formula	unit cell (measured)
K3Bi (P63/mmc)	a = 6.178 Å, c = 10.933 Å, 45.17 Å³ per atom
C6H6O4N2S (P21, 273 K)	10.79 Å³ per atom
La0.5Sr0.45Ca0.05FeO3 (R-3c)	a = 5.502 Å, c = 13.446 Å
VNbO4 (P42/mnm, powder, rutile)	a = 4.696 Å, c = 3.034 Å